InMo3Se3 is metallic, so its band gap is 0 eV. For AgGa0.5In0.5Se2, the band gap is approximately 1.4 eV. Ba3Sc1.5In0.5O5Cu2S2 has a 2.8 eV band gap. What is the band gap of thallium indium ditelluride? It is about 0.86 eV. Take the band gap of vanadium(III) iodide (VI3) to be 0.7 eV. $E_g$(cuprous iodide) = 3.0 eV.